NbO2F
Gap: 3.2 eV

Rh2O3 (I)
Gap: 1.4 eV

YZnAsO
Gap: 1.9 eV

Ag2O
Gap: 1.2 eV

LaOBr
Gap: 5.35 eV

BaB2O4
Gap: 6.2 eV

KTa0.5Nb0.5O3
Gap: 3.6 eV

Li2MnO3
Gap: 2.17 eV

Li2Cd3(SeO3)4
Gap: 4.88 eV

Ba3GeO
Gap: 0.58 eV